Measured properties

Experiment gives LiTaO3 (R3c) a nanoindentation hardness of 9.7 GPa.